Laboratory data

formula	unit cell (experimental)
Tb3ONSe2 (C2/m)	a = 15.489 Å, b = 3.92 Å, c = 9.686 Å
GdZnPO (R-3m)	c = 30.548 Å
Cs3Mg2Cl7 (I4/mmm)	a = 5.05 Å, c = 26.3 Å, 27.95 Å³ per atom
Hg2P3Cl (C2/c)	a = 7.834 Å, b = 8.844 Å
Na2PS3 (C2/m)	a = 6.725 Å, b = 11.222 Å, c = 7.542 Å
Ti(CuSe)4 (F-43c, 300 K)	a = 11.294 Å
CaPt2Si2 (P4/nmm, 293 K)	a = 4.199 Å, c = 9.92 Å
LaTiAgO4 (P4/nmm)	a = 3.747 Å, c = 13.275 Å, 13.31 Å³ per atom
VS2 (P-3m1, powder, 5 K)	a = 3.231 Å, c = 5.709 Å
SmAsS (Pnma)	a = 17.113 Å, b = 3.854 Å, c = 3.906 Å, 21.47 Å³ per atom
As2PdO6 (P-31m, powder, 290 K)	a = 4.82 Å, c = 4.665 Å
CsAg3(MoO4)2 (P-3, 295 K)	a = 5.972 Å, c = 7.645 Å
SiNi3 (Pm-3m)	a = 3.506 Å
TiTeAs (Immm, 153 K)	a = 3.573 Å, b = 5.249 Å, c = 12.794 Å, 20.00 Å³ per atom
BaCuF4 (Cmc21)	a = 4.476 Å, b = 13.972 Å, c = 5.551 Å, 14.46 Å³ per atom
NpSi (Cmcm)	a = 4.229 Å, b = 12.618 Å, c = 6.309 Å
CuRhO2 (R-3m)	a = 3.075 Å, c = 17.165 Å, 11.71 Å³ per atom
Pr4Se3O10F6 (C2/c)	14.25 Å³ per atom
CdSO5 (P21/c, 150 K)	13.99 Å³ per atom
CsCeSe2 (R-3m, powder, delafossite-type, rhombohedral, hexagonal setting)	a = 4.404 Å, c = 24.855 Å
La3CI5 (P-1)	c = 9.728 Å
UIr2Si2 (P4/nmm)	c = 9.783 Å
Eu2B5Os3 (C2)	b = 4.071 Å, c = 8.001 Å
Ca3WO6 (P21/c, powder)	a = 5.54 Å, b = 5.79 Å
CsB9H5CBr5 (P4/nmm, 150 K)	a = 8.387 Å, c = 10.585 Å, 17.73 Å³ per atom
NaTiSi2O6 (P-1, 110 K)	10.88 Å³ per atom
Na2BHO3 (Pnma)	a = 8.627 Å, b = 3.512 Å, c = 9.863 Å, 10.67 Å³ per atom
Bi2Se3 (R-3m, powder, rhombohedral quintuple-layer structure, hexagonal cell)	a = 4.142 Å, c = 28.64 Å
Tb2TiAl3 (R-3m, powder, 295 K)	a = 5.676 Å
Zr2AlC (P63/mmc, powder)	a = 3.323 Å, c = 14.57 Å
Rb2NaAlF6 (Fm-3m, 293 K)	a = 8.291 Å
Ba2La2Ni(WO6)2 (R-3, powder, 293 K)	a = 5.662 Å, c = 27.362 Å